NaHfCuSe3 and Pb2Nb2Se4O15 have band gaps of 1.3 and 3.15 eV, respectively. The band gap of Ce4Se3O4 is 1.69 eV. The band gap of Na4SnSe4 is 2.17 eV.